## FeBO3 (R-3c, powder, 295 to 903 K)
Experimental results
linear thermal expansion coefficient: 8 10⁻⁶/K

## Tm2O3 (Ia-3, 298 to 1573 K)
Experimental results
linear thermal expansion coefficient: 8.6 10⁻⁶/K

## BaMoO4 (I41/a, powder, 298 to 1273 K)
Experimental results
linear thermal expansion coefficient: 8.53 10⁻⁶/K

## Zr8CoNi3 (I4/mcm, in the basal plane, 303 to 573 K)
Experimental results
linear thermal expansion coefficient: 14.4 10⁻⁶/K

## Ge3(BiO3)4 (I-43d, 288 to 398 K)
Experimental results
linear thermal expansion coefficient: 6.3 10⁻⁶/K

## MgGeO3 (R-3, powder, in the basal plane, 315 K)
Experimental results
linear thermal expansion coefficient: 6.84 10⁻⁶/K

## Ta (Im-3m, 300 K)
Experimental results
linear thermal expansion coefficient: 6.5 10⁻⁶/K

## KH (Fm-3m, 295 K)
Experimental results
linear thermal expansion coefficient: 36 10⁻⁶/K

## V2AsC (P63/mmc, powder, along c, 298 to 1073 K)
Experimental results
linear thermal expansion coefficient: 14 10⁻⁶/K

## Mg1.98Ag0.02ZnSb2 (P-3m1, 300 to 700 K)
Experimental results
linear thermal expansion coefficient: 22.4 10⁻⁶/K

## SrY2O4 (Pnma, polycrystal, 99% dense, 300 to 1773 K)
Experimental results
linear thermal expansion coefficient: 10.7 10⁻⁶/K

## HfSiO4 (I41/amd, along c, 293 to 793 K)
Experimental results
linear thermal expansion coefficient: 4.9 10⁻⁶/K